| Material | E_g (eV) |
|---|---|
| RbCuZrSe3 | 0.95 |
| Au3Cu | 0 |
| KThCuS3 | 2.95 |
| CeMg2Cu9 | 0 |